Reported measurements

## V2CoH4C4N2O6 (Pnna, 163 K)
Measured results
unit cell: a = 10.252 Å, b = 11.565 Å, c = 7.472 Å, 11.66 Å³ per atom

## SmMn2Ge0.4Si1.6 (I4/mmm)
Measured results
unit cell: a = 3.989 Å, c = 10.563 Å